| Material | Bandgap (eV) |
|---|---|
| Zr₄Al₃ | 0 |
| LuNiAl | 0 |
| Ti₃Al | 0 |
| FeGa2.466Al0.534 | 0.35 |